Band gap
- Re6S8Br2: 1.7 eV
- Ti2SC: 0 eV
- Cu(NCS)2: 1.3 eV
- BaGa2SiS6: 3.75 eV
- NiSbS: 0 eV
- InCuSeS: 1.2 eV